With an energy gap of around 5.79 eV, RbZn2BBr2O3 is an insulator. The energy gap of Co0.6Zn0.4Fe2O4 (1.32 eV) is narrower than that of ZnLa2Se4 (1.86 eV). Zn0.24Ga0.76N0.76O0.24 has a 2.78 eV energy gap. Cu2ZnSnSe4 exhibits an energy gap of approximately 1.0 eV. For ZnS0.5Te0.5, Eg = 2.36 eV.